Elemental gallium (Ga) is a metal (E_g = 0 eV).

ZnGa6Pb5S15 is known to have a bandgap of 2.32 eV.

Rh2Ga9 is a metal (E_g = 0 eV).

What is the bandgap of Ga0.5In0.5As? It is about 0.72 eV.

Take the bandgap of Ga0.6In1.4Se3 to be 2.09 eV.

Take the bandgap of CuGaSe0.75Te1.25 to be 1.44 eV.